Cs₂O possesses a band gap of 2.0 eV. How wide is the band gap in ScV0.1P0.9O4? It's approximately 4.24 eV. For Bi₂CrO₆, the band gap is 2.05 eV. SrCaTa₂(NO₂)₂'s band gap is around 2.35 eV. C₁₄H₁₄N₂O₂ has a 2.5 eV band gap. Y₂Mo₄O₁₅ is known to have a band gap of 3.5 eV. The accepted value for the band gap of KIO₃ is approximately 4.02 eV. How wide is the band gap in SiH0.8O0.1Cl0.1? It's 2.53 eV. V₂O₅ (E_g = 2.24 eV) is a semiconductor. It takes about 3.0 eV to lift an electron across the band gap of Cu0.11Li0.89GaO2.